| Material | Gap (eV) |
|---|---|
| CeNiSi₂ | 0 |
| CePt₂Si₂ | 0 |